Cr₃Ru
Band gap: 0 eV

CrAs
Band gap: 0 eV

CrSiTe₃
Band gap: 0.4 eV

IrCr₃
Band gap: 0 eV

CrB₂
Band gap: 0 eV

TbCrO₃
Band gap: 3.27 eV